Table 8. Bandgap of some solids
Material	$E_g$ (eV)
thallium selenide iodide (Tl6SeI4)	1.86
elemental iodine (I)	1.3
Ag0.65Bi0.45I2	1.5
silver bismuth tetraiodide (AgBiI4)	1.72
zinc iodate (Zn(IO3)2)	3.9
C22H18NPCuI	2.3
CsNiI3	1.47
Mo6I2S6	0
Cs4PbI6	3.38
antimony telluride iodide (SbTeI)	1.28